What is the gap of InCuSnS4? It is about 1.52 eV.

How wide is the gap in CuIn0.88Ga0.12Se2? It's 1.02 eV.